SrCaTa2(NO2)2
Forbidden gap: 2.35 eV

CaAlSiN3
Forbidden gap: 4.91 eV

CaLa2S4
Forbidden gap: 2.7 eV

CaSiN2 (orthorhombic)
Forbidden gap: 4.16 eV